Ba0.5Sr0.5Nb2O6 has a 3.4 eV band gap. The band gap in Sr(ZnN)2 amounts to 1.6 eV.